Laboratory data

composition, source, value [meV]
"GaCuSe2 (I-42d, film, 14 K): Crystal-field splitting of the valence-band top at 14 K in CuGaSe2 under about +0.8% biaxial tension in the (001) plane (coherent on GaAs, 2 - c/a about 0.065), against about -100 meV in the unstrained bulk crystal. Negative is the sign for compression along c, so in-plane tension enlarges the splitting", lab-measured, -152
"GaAs (P63mc, nanostructure): Total fall of the bright conduction band to heavy-hole emission energy of a wurtzite GaAs nanowire as uniaxial stress along c (not biaxial in-plane strain) is swept from compression to tension, c-axis strain from about -2% to +2% (positive is tensile; the basal plane strains the opposite way). Room temperature", lab-measured, 345
"Bi (R-3m, film): Band gap (positive = gap, negative = band overlap) fitted to Hall carrier density versus temperature, for a Bi/Sb superlattice of 35 A Bi / 5 A Sb with (0001) interfaces; the same fit, of limited absolute accuracy, gives -25 meV for a pure Bi film", lab-measured, -50
"PbSe (Fm-3m, film, 295 K): Increase of the room-temperature band gap of PbSe when 17% of Pb is replaced by Ge (alloy minus PbSe, annealed epitaxial films)", lab-measured, 55
"GaN (P63mc, film): Binding energy of a hole at the isoelectronic trap formed by dilute P on the N site of GaN (positive means a level above the valence band top), approximate, from thermal quenching of the P-bound exciton emission", lab-measured, 180
"Cr2HgSe4 (Fd-3m): Thermal activation energy of the resistivity at high temperature (paramagnetic phase, rho ~ exp(E/kT)) in n-type HgCr2Se4 whose donors are presumed, not shown, to be Se vacancies (6.1e15 electrons per cm3 at liquid-helium temperature)", lab-measured, 133
"Pb0.89Ge0.11Se (Fm-3m, rocksalt, 300 K): gap difference Eg(Pb0.89Ge0.11Se) - Eg(PbSe), both annealed films; not an absolute gap", lab-measured, 42
"PbSe (Fm-3m, film, 200 K): Increase of the band gap at 200 K over that of a PbSe film when 17% of the Pb is replaced by Ge (alloy minus PbSe)", lab-measured, 110